Li₂CdSnSe₄ (Eg = 2.2 eV) is a semiconductor.

V₃Sn is a metallic conductor, and has no band gap.

The band gap of KSnAs is 0.65 eV.

SnS0.34Se1.66 is known to have a band gap of 1.41 eV.

How wide is the band gap in Cs2SnI0.43Cl5.57? It's 3.32 eV.

AgInSnSe₄ (Eg = 0.94 eV) is a semiconductor.